| Compound | $E_g$ (eV) |
|---|---|
| lithium orthothiostannate (Li4SnS4) | 3.54 |
| lithium bromide | 7.6 |
| Li2TiTeO6 | 3.67 |
| Li2MgSnSe4 | 2.62 |
| Li2Mg2Ge2S6 | 3.18 |
| lithium aluminide | 0 |
| LiSn | 0 |
| lithium bismuthate | 1.63 |
| lithium tungsten oxide | 4.1 |
| lithium iridate | 0.34 |